Band gap
- CaAu5: 0 eV
- gold: 0 eV
- KPAuSe3: 1.93 eV
- Ti3Au: 0 eV
- Nb3Au: 0 eV
- PrAu2Si2: 0 eV